K2EuGeSe5
Band gap: 1.84 eV

EuPt4Ge12
Band gap: 0 eV

EuAuAs
Band gap: 0 eV

cesium europium bromide
Band gap: 2.9 eV